ZrHg3(SeBr3)2 (P21/c) by measurement -> unit cell b = 7.568 Å